[measured] YMnO3 (P63cm, hexagonal, 4 K): elastic constant C33 = 298 GPa